Aluminum antimonide has a 1.6 eV band gap.

Nickel antimonide sulfide (NiSbS) has no band gap: it is a metal.

Cs2Sb2Sn3S10 is known to have a band gap of around 2.34 eV.

The conduction band of Hg3Bi2S2Cl8 lies around 3.26 eV above its valence band.

Take the band gap of CdDy2S4 to be 2.5 eV.

Ag2S (monoclinic) possesses a band gap of around 1.0 eV.